It takes 2.59 eV to lift an electron across the bandgap of Ti0.875V0.125O2. La2TiZnO6 ($E_g$ = 3.9 eV) is a wide-gap material. SrTiN2 and BaLa2Ti3O10 have bandgaps of 1.63 and 3.33 eV, respectively. TiOF2 has a bandgap of 2.97 eV. LaTiO3 has a bandgap of approximately 0.2 eV.